Tl0.8In0.8Sn0.2Se2 ($E_g$ = 1.79 eV) is a semiconductor.

For AuIn5Te8, the bandgap is around 0.77 eV.

With a bandgap of 2.81 eV, CsInSe2 is a semiconductor.

Ga0.8In1.2Se3 is a semiconductor. Its bandgap is 2.19 eV.